Values from experiment

By experiment, one obtains for K2MoO4 (P-3m1, powder) a melting point of 1201 K.
By experiment, one obtains for GaBr3 (P21/c) a melting point of 396 K.
By experiment, one obtains for K0.30Cs0.70Cl (Fm-3m) a melting point of 883 K.
By experiment, one obtains for InI3 (P21/c) a melting point of 483 K.
Measurements on Rb3LaCl6 (Fm-3m) yield a melting point of 978 K.
Measurements on LiIn (Fd-3m) yield a melting point of 908 K.
By experiment, one obtains for Rb2MnP2Se6 (P21/c, powder) a melting point of 1054 K.
By experiment, one obtains for Nd2Zr2O7 (Fm-3m) a melting point of 2650 K.
By experiment, one obtains for CeGa2 (P6/mmm) a melting point of 1717 K.
Measurements on Ti3Sn (P63/mmc) yield a melting point of 1943 K.
Measurements on Y (Im-3m) yield a melting point of 1803 K.
By experiment, one obtains for TaAlO4 (C2/m, polycrystal) a melting point of 1958 K.
Measurements on C36H30O6 (P-1, powder) yield a melting point of 508 K.
By experiment, one obtains for Al8Mo3 (C2/m) a melting point of 1819 K.
By experiment, one obtains for CuIn2Se3I (F-43m) a melting point of 1213 K.
By experiment, one obtains for LaBr3 (P63/m) a melting point of 1058 K.
Measurements on UCo2 (Fd-3m) yield a melting point of 1458 K.
By experiment, one obtains for AgBr (Fm-3m) a melting point of 705 K.
By experiment, one obtains for NaBH4 (Fm-3m, powder) a melting point of 778 K.
Measurements on AlSb (F-43m) yield a melting point of 1327 K.
Measurements on C14H14N2O2 (Pna21, powder) yield a melting point of 378 K.
By experiment, one obtains for Ar (Fm-3m) a melting point of 83.78 K.
Measurements on CoSi (P213) yield a melting point of 1733 K.
Measurements on ZrC (Fm-3m) yield a melting point of 3803 K.
Measurements on Zr5Ge3 (P63/mcm, roughly, from an assessed phase diagram) yield a melting point of 2600 K.
Measurements on C18H22N2O4 (P21/c) yield a melting point of 404 K.
Measurements on CaSi (Cmcm) yield a melting point of 1597 K.
Measurements on Y2Zn17 (R-3m, polycrystal) yield a melting point of 1163 K.
Measurements on AsS (C2/c) yield a melting point of 579 K.
By experiment, one obtains for GdVO4 (I41/amd, roughly) a melting point of 2070 K.
Measurements on Cs (Im-3m) yield a melting point of 302 K.
By experiment, one obtains for Y2O3 (P63/mmc) a melting point of 2713 K.